Reported measurements

compound, source, unit cell
"Ta2AlC (P63/mmc, powder)", experimental, c = 13.863 Å
Cu2GeS1.2Se1.8 (Imm2), experimental, "a = 11.626 Å, b = 3.883 Å, c = 5.376 Å"
Ni3S2 (R32), experimental, "a = 5.741 Å, c = 7.139 Å"
Ag3SeNO3 (R3c), experimental, "a = 8.462 Å, c = 11.372 Å"
TbSiIr (Pnma), experimental, "a = 6.862 Å, b = 4.21 Å, c = 7.426 Å, 17.88 Å³ per atom"
Ga7Pd3 (Im-3m), experimental, a = 8.772 Å
"CdH6C6INO3 (P-1, 296 K)", experimental, 13.09 Å³ per atom
CaZrSi2O7 (C2), experimental, b = 8.659 Å
"Ba3V0.3Cr1.7O8 (R-3m, 200 K)", experimental, "a = 5.738 Å, c = 21.363 Å"
NiI2 (C2/m), experimental, "a = 6.765 Å, b = 3.919 Å"
"C5H3ClNO2 (P-1, 230 K)", experimental, 12.18 Å³ per atom
NaNd2IrO6 (P21/c), experimental, 12.90 Å³ per atom
"Mg3Al2Si3O12 (Ia-3d, 30 K)", experimental, "a = 11.441 Å, 9.36 Å³ per atom"
"FeTe (P4/nmm, powder, 295 K)", experimental, "a = 3.82 Å, c = 6.29 Å"
K6Na3AlSb4 (P63/mmc), experimental, "a = 10.168 Å, c = 10.527 Å, 33.66 Å³ per atom"
"Ag (Fm-3m, 293 K)", experimental, "a = 4.086 Å, 17.05 Å³ per atom"
"BaBAsF10 (Pnma, 200 K)", experimental, "a = 10.415 Å, b = 6.325 Å, c = 11.83 Å"
"Nd2CuO4 (I4/mmm, 20 K)", experimental, "a = 3.938 Å, c = 12.14 Å, 13.45 Å³ per atom"
"CoTiO3 (R-3, powder, ilmenite, 150 K)", experimental, "a = 5.064 Å, c = 13.908 Å"
Os4Sn17 (Pbcm), experimental, "a = 6.949 Å, b = 14.281 Å, c = 19.211 Å"
Cd2P3Cl (Cc), experimental, "a = 7.969 Å, b = 8.984 Å, c = 7.554 Å"
"TiPd (Pmma, powder)", experimental, c = 4.86 Å
"C11H7AuBrN (C2/c, 293 K)", experimental, "a = 38.18 Å, b = 4.131 Å, c = 13.345 Å"
"FeBiO3 (R3c, 298 K)", experimental, "a = 5.579 Å, c = 13.869 Å, 12.46 Å³ per atom"